For Cd(LuS₂)₂, the band gap is 2.5 eV.

What is the band gap of LuRh₄B₄? It has none, as it is a metal.